Task: give the experimental result for FeH9C5Br4N2 (P21, 300 K).
Answer: unit cell 15.6 Å³ per atom